Measured properties

- Y(Al2Fe)4 (I4/mmm): Néel temperature with about 0.4 excess Fe per formula unit substituting for Al on the 8j site (the 12-fold Al site, not the 14-fold 8i site). It falls from about 190 K in the stoichiometric compound, and the antiferromagnetic order changes from a cycloid to an amplitude-modulated wave (stated jointly for the Y and Lu compounds): value (lab-measured) 100 K
- La2CoMnO6 (P21/c, film, 4 nm): Ferromagnetic Curie temperature of a 4 nm thick Co-deficient (about La2Co0.8Mn1.2O6) film on LaAlO3(001), the same as that of a 15 nm film on that substrate: value (lab-measured) 232 K
- FePt (P4/mmm, film, 50 nm): Ferromagnetic Curie temperature of Cu-free L1_0 Fe55Pt45, the reference (0 at.% Cu) of a series in which Cu replaces Fe: value (lab-measured) 695 K
- Fe (Fm-3m, nanostructure): Temperature below which spin-density-wave (modulated antiferromagnetic) order is seen in fcc Fe with 3 at.% of the Fe replaced by Co (Fe97Co3 precipitates in Cu), from the appearance of magnetic satellite peaks in neutron diffraction: value (lab-measured) 30 K
- CoAs (Pnma): Temperature above which orthorhombic MnP-type CoAs (Pnma) becomes hexagonal NiAs-type (P63/mmc) at ambient pressure, ±20 K: value (lab-measured) 1248 K
- TaSe2 (R3m): Charge-density-wave ordering temperature of 2H TaSe2, from the drop in resistivity on cooling: about 120 K, against about 114 K for 3R (R3m) TaSe2 in the same study, so slightly higher in 2H: value (lab-measured) 120 K
- Fe2P (P-62m): Ferromagnetic Curie temperature of Fe2P with 0.16 Ni per formula unit in place of Fe (8% of the Fe), the maximum across the Fe2P-Ni2P series: value (lab-measured) 342 K
- Mn(BiTe2)2 (R-3m, film, 7 layers): Néel temperature of a seven-septuple-layer MnBi2Te4 flake, ferromagnetic layers coupled antiferromagnetically (25 K in the bulk): value (lab-measured) 24 K
- CeIn5Rh (P4/mmm): Néel temperature of the incommensurate helical antiferromagnetic order with 43% of Rh replaced by Co (3.8 K undoped): value (lab-measured) 3.4 K
- Ca(FeSb3)4 (Im-3, powder): Curie-Weiss temperature of nearly ferromagnetic CaFe4Sb12, fitted above 200 K; positive means the Fe-Fe interactions favour parallel spins. It is not a bulk ordering temperature: value (lab-measured) 54 K
- Ba(AsPd)2 (P4/mmm): Calorimetric Debye temperature of the I4/mmm (ThCr2Si2-type) polymorph of BaPd2As2, the alternative to the P4/mmm form; the value itself, not a difference: value (lab-measured) 137 K
- FePd3 (Pm-3m): Curie temperature at ambient pressure, below which L12-ordered FePd3 is ferromagnetic (Fe spins parallel): value (lab-measured) 545 K
- BaTiO3 (R3m, powder): Temperature of the diffuse, relaxor-like ferroelectric-to-paraelectric transition (permittivity maximum) of a nanograined ceramic with 20% of Ti replaced by Hf (x = 0.20), down from 385 K in a coarser ceramic without Hf: value (lab-measured) 275 K
- Co5B2P (I4/mcm): Ferromagnetic Curie temperature of Co5PB2 with 30% of the Co replaced by Fe, (Fe0.3Co0.7)5PB2, the most Co-rich sample reported; it rises with more Fe, to 622 K in Fe5PB2: value (lab-measured) 152 K
- NbSe2 (P63/mmc): Superconducting transition temperature of 2H-NbSe1.6S0.4 (20% of Se replaced by S, about 150 ppm Fe), down from 7.2 K without S: value (lab-measured) 5 K
- CeIn5Rh (P4/mmm): Néel temperature of the incommensurate (1/2, 1/2, 0.298) antiferromagnetic order with 30% of Rh replaced by Co (3.8 K undoped): value (lab-measured) 3.7 K
- AlCo (Pm-3m, polycrystal): Ferromagnetic Curie temperature of CoAl with 50% of its Al replaced by Fe (Co2FeAl in the B2 structure, Fe and Al disordered on one sublattice): value (lab-measured) 1218 K
- FeCuO2 (R-3m, polycrystal): Lower antiferromagnetic transition temperature TN2 of CuFe1-xMnxO2, one approximate value given for x = 0 to 0.03 Mn on the Fe site; this transition is not seen down to 5 K for x above 0.05: value (lab-measured) 10 K
- BaH2 (Pnma, powder): Temperature of the structural transition from the Pnma (cotunnite) to the P63/mmc (Ni2In-type) phase without applied pressure (approximate); the hexagonal phase is stable above it: value (lab-measured) 775 K
- Ca2CoTeO6 (P21/c, powder): Néel temperature of Ca2CoTeO6, below which the Co2+ spins order as a canted antiferromagnet with propagation vector k = 0: value (lab-measured) 10 K
- CoS2 (Pa-3, film): Ferromagnetic Curie temperature of a (001)-textured CoS2 thin film made by sulfurizing 10 nm of Co metal, about the same as in bulk CoS2: value (lab-measured) 120 K
- SrCoO3 (Pm-3m): Curie temperature, below which the Co spins order parallel (itinerant ferromagnet): value (lab-measured) 305 K
- V2O3 (R-3c): Néel temperature of incommensurate spin-density-wave antiferromagnetic order in metallic corundum V2-yO3 with V vacancies, y = 0.017 (the vacancies suppress the insulating phase): value (lab-measured) 9.5 K
- CoSi (P213): Highest magnetic ordering (Curie) temperature in the FexCo1-xSi series, reached with about 60% of the Co in CoSi replaced by Fe; the order is a long-period helix that a field easily turns into a weak itinerant ferromagnet, whereas pure CoSi is diamagnetic: value (lab-measured) 65 K